{"formula": "CaAl2Se4 (Cccm)", "source": "experimental", "unit cell": "c = 10.53 Å"}
{"formula": "Gd2Co17 (R-3m)", "source": "experimental", "unit cell": "a = 8.377 Å, c = 12.198 Å, 13.01 Å³ per atom"}
{"formula": "Mn7BiO12 (Cm, 295 K)", "source": "experimental", "unit cell": "b = 7.384 Å"}
{"formula": "CaFe2O4 (Pnma, orthorhombic CaFe2O4 type, Pnma setting)", "source": "experimental", "unit cell": "a = 9.23 Å, b = 3.017 Å, c = 10.689 Å"}
{"formula": "C9H9NO3 (P-1, 100 K)", "source": "experimental", "unit cell": "9.22 Å³ per atom"}
{"formula": "Ce6Mg23Si (Fm-3m, 298 K)", "source": "experimental", "unit cell": "a = 14.586 Å, 25.86 Å³ per atom"}
{"formula": "CeCdIn (P63/mmc)", "source": "experimental", "unit cell": "a = 4.943 Å, c = 7.809 Å"}
{"formula": "AgC2S2O6F6 (P-1, 293 K)", "source": "experimental", "unit cell": "13.86 Å³ per atom"}
{"formula": "La0.15Ba0.85TiO3 (Pm-3m)", "source": "experimental", "unit cell": "a = 3.985 Å"}
{"formula": "MgZnY0.04Fe3.96O8 (Fd-3m)", "source": "experimental", "unit cell": "a = 8.437 Å"}
{"formula": "NaSi0.75Ge0.25 (C2/c)", "source": "experimental", "unit cell": "a = 12.19 Å, b = 6.58 Å, c = 11.18 Å"}
{"formula": "Ag7P3S11 (C2/c)", "source": "experimental", "unit cell": "20.88 Å³ per atom"}